The band gap of Tl2Sn(AsSe3)2 is 1.08 eV.

For LuMo6Se8, the band gap is zero.

ThSeO's band gap is 1.65 eV.

How wide is the band gap in thallium selenoiodide? It's 1.86 eV.